It takes 5.06 eV to lift an electron across the bandgap of Na2H3C3N3O4. The conduction band of NdFeO3 lies 2.06 eV above its valence band. The bandgap of CrTaO4 (2.82 eV) is narrower than that of Li2B4O7 (10.1 eV). Sr2MoO4 has a bandgap of 0 eV. It is a metal. How wide is the bandgap in YbMnO3? It's about 1.35 eV. Mg2YVO6 is a semiconductor whose bandgap is 2.9 eV. Lu0.5Tb0.5VO4's bandgap is 3.0 eV. PdCoO2 is a metallic conductor, and has no bandgap. With a bandgap of 1.7 eV, Ca2CuO3 is a semiconductor.